Table 1. Band gap of some solids
Material	$E_g$ (eV)
SrPt3P	0
TbTaO4	4.0
CrTaO4	2.82
SrBi2Ta2O9	4.0
CuTaO3	2.23
LaTaON2	2.0
SrTa2O6 (orthorhombic)	4.4
LiNb0.94Ta0.06O3	3.87
TaGeSi	0
LiNb0.55Ta0.45O3	3.97